Some typical values of the bandgap are 2.06 eV for Tl2TeBr6, 2.1 eV for MnCdTe2, 0.07 eV for ZrTe5 and 0.58 eV for Ag3AuTe2.